$E_g$(ScP) = 1.1 eV. GaPO4 has a 7.1 eV band gap. The band gap in FeSi4P4 amounts to approximately 1.18 eV. LaCo2P2 has no band gap: it is a metal.